Reported measurements

When CuInS2 (I-42d, film) is measured, the band gap is 1.43 eV.